formula, source, value [%]
"Fe5SiB2 (I4/mcm, polycrystal, 295 K): Approximate decrease in the room-temperature saturation magnetisation of Fe5SiB2 (138 A m2/kg undoped) when Ge replaces Si, up to nominal Fe5Si0.75Ge0.25B2 (0.10 Ge per formula unit by EDS); a positive number is a decrease", experimental, 4
"Cr2Te3 (P-31c, film, 6.1 nm): Out-of-plane strain (c - c_bulk)/c_bulk, positive for expansion, of a Cr-poor (0001) Cr2Te3 film (Cr1.88Te3) under -0.88% biaxial in-plane strain (negative is compressive): a = 6.754 A and c = 12.18 A, against bulk a = 6.812 A and c = 12.07 A", experimental, 0.91
"NaMgF3 (Pnma, powder, 295 K): Relative change in density of NaMgF3 on going from Pnma perovskite to Cmcm post-perovskite at the transition, 28 to 30 GPa and room temperature (positive means Cmcm is denser)", experimental, 4
"Hf (P63/mmc, 295 K): Approximate drop in the frequency of the E2g Raman phonon of hcp Hf (85 cm-1 at zero pressure) on compression to 50 GPa at room temperature, with no pressure medium (positive: softening; the mode first rises slightly up to 10-15 GPa)", experimental, 17
"TiAl (P4/mmm, polycrystal): Approximate share of the Cr atoms that sit on Ti sites (the rest on Al sites) in the gamma phase of splat-quenched Ti50Al48Cr2 (2 at.% Cr), about twice the share after furnace cooling", experimental, 30
"SrTiO3 (Pm-3m, surface, (100) face, cubic perovskite): SrO termination, change of interlayer distance d23, percent of bulk lattice constant", experimental, 2
"In2Ni3Se2 (R-3m, 2 K): magnetoresistance at 2 K and 9 T (field along c, current in the plane)", experimental, 120
BeTe (F-43m): Decrease in volume at the pressure-induced transition of BeTe from zinc blende to the NiAs structure (positive means the NiAs phase is smaller), experimental, 11.5
SnAs (Fm-3m): Relative volume drop of SnAs at the pressure-induced NaCl-type to CsCl-type transition near 32 GPa (approximate; positive means the CsCl-type phase is smaller in volume), experimental, 5
"Pt (Fm-3m, film): Relative change of the cubic lattice constant when 10 at.% of Pt is replaced by Au, against a pure Pt film; positive means expansion", experimental, 0.44
"SiC (F-43m, 6-layer polytype, powder): Volume reduction from zinc-blende to rocksalt SiC at 62.4 GPa, relative to zinc blende in the same diffraction pattern (positive means rocksalt is smaller)", experimental, 16.5
"C (Fd-3m): Share of ion-implanted Li atoms that occupy substitutional (carbon) sites in diamond, uncertainty 5 percentage points, unchanged for implantation between 100 and 900 K", experimental, 17
"YB6 (Pm-3m, 295 K): Reduction of the unit-cell volume at 320 kbar and room temperature, relative to the volume at ambient pressure (positive: the cell shrinks)", experimental, 14
"FeSe (P63/mmc, powder, 16 K): Increase of the Fe-Se bond length when PbO-type FeSe (P4/nmm, slightly distorted to Cmma at low temperature; tetrahedral Fe) transforms to hexagonal NiAs-type (P63/mmc; octahedral Fe) FeSe at 9.0 GPa and 16 K; positive means longer in the hexagonal phase", experimental, 4
"NaF (Fm-3m, 295 K): Approximate relative volume change of NaF across the pressure-induced rock-salt (B1) to CsCl-type (B2) transition near 23 GPa at room temperature, (V_B2 - V_B1)/V_B1 (negative: contraction)", experimental, -10.4
"Pt (Fm-3m): Linear size misfit of Au in fcc Pt, 100*(1/a_Pt)*(da/dx), with x the atomic fraction of Pt replaced by Au; positive means the lattice expands. From the measured lattice constants of pure Pt and Pt with 5.0 at% Au (about +0.031% in a per at% Au)", experimental, 3.12
"CuBr2 (C2/m, powder, 300 K): Approximate contraction of each of the a and c axes (C2/m, both across the chains) under hydrostatic pressure, from 0.49 to 14.73 GPa at 300 K (positive means shorter)", experimental, 12
"SrSi2 (P4332, powder): Relative increase of the cubic lattice constant of SrSi2 at room temperature on doping with 1 at.% Ga (of all atoms, on Si sites), against the undoped crystal; positive means expansion", experimental, 0.04
"FeSi2 (P4/mmm, nanostructure): Decrease in the Debye sound velocity (from the low-energy Fe-partial phonon density of states, room temperature) of (112)-oriented alpha-FeSi2 nanoislands on Si(111) when their average height falls from 20 nm to 1.5 nm; positive means slower in the thinner islands", experimental, 18
SiC (F-43m): Volume reduction when zinc-blende (3C) SiC transforms to rocksalt at about 100 GPa (positive means rocksalt is smaller), experimental, 20.3
"Cu (Fm-3m): Change of the second-to-third interlayer spacing at the Cu(311) surface, relative to the bulk spacing (positive is an expansion)", experimental, 1.8
"C (Fd-3m): Fraction of dilute implanted Ge atoms that sit on substitutional carbon sites in diamond after room-temperature implantation, without annealing (about 20% sit in the split-vacancy site). The substitutional fraction rises to 85-96% on implanting or annealing at up to 900 C", experimental, 45
"PbS (Fm-3m, nanostructure): Approximate relative elongation of one [111] body diagonal of the rocksalt cell on distortion to R3m, in PbS oleate-capped quantum dots of about 3 nm (positive means longer)", experimental, 0.7
"LaTiO3 (Pm-3m, film): Out-of-plane strain (positive is expansion) of a (001) LaTiO3 film at the greatest in-plane biaxial compression reached, -1.70%, both relative to the cubic cell with c/a = 1", experimental, 1.69
"CaF2 (Fm-3m, powder): Volume reduction of CaF2 on going from the cotunnite (Pnma) to the Ni2In-type (P63/mmc) structure at the transition, at 63-79 GPa (positive: P63/mmc is denser)", experimental, 5
"AgBi3S5 (C2/m, 293 K): Share of the octahedral Bi(1) site, in the thick slab, that Sb occupies in AgSb0.34Bi2.66S5 (Sb replaces 11% of all Bi; the square-pyramidal Bi(3) site holds none)", experimental, 13
CsPb2Cl5 (I4/mcm): Relative decrease in the thickness along c of the Pb-Cl layer (face-sharing PbCl8 prisms) from atmospheric pressure to a hydrostatic pressure of about 4.2 GPa; positive means thinner, experimental, 1.95
"AlNi (Pm-3m, (110) face): Outward relaxation of the top-layer Al rows on the clean NiAl(110) surface, as a percentage of the bulk (110) layer spacing (positive means expanded toward the vacuum)", experimental, 5.5
"ScAl3 (Pm-3m, polycrystal): Relative shrinkage of the cubic lattice parameter of ScAl3 when 26% of the Sc is replaced by Zr (magnitude of the change over the binary's value; positive means the lattice contracts)", experimental, 0.2
"CuPd (Pm-3m): Lattice expansion of bcc-based (B2) Pd-Cu on adding 2.3 at% Ag (Pd45.8Cu51.9Ag2.3), relative to the Ag-free binary alloy; positive means a larger lattice", experimental, 0.11
"Co (P63/mmc, surface, (10-10) face, hcp): expansion of second layer spacing d23 relative to bulk, termination A", experimental, 0.8
"ZrCu (Pm-3m): Change in volume per atom from CsCl-type (B2) CuZr (a = 0.3262 nm) to the Cm martensite, from lattice parameters refined at room temperature; positive is expansion", experimental, 0.6